Table 3. Band gap of some solids
Material	E_g (eV)
dipotassium hexaiodoplatinate (K2PtI6)	1.36
rhodium(III) iodide	1.2
elemental iodine (I)	1.3
TlPb2Br3I2	2.53
Cs3Bi2I6Cl3	2.07
scandium(III) iodate (Sc(IO3)3)	4.52
Sn2SbS1.5Se0.5I3	1.55
SbI3(S8)3	2.52
zinc diiodide	4.75
cesium germanium triiodide	1.6